Sr₂CaTeO₆ is a wide-gap material whose bandgap is 3.75 eV.

How wide is the bandgap in Gd₂Sn₂O₇? It's 4.9 eV.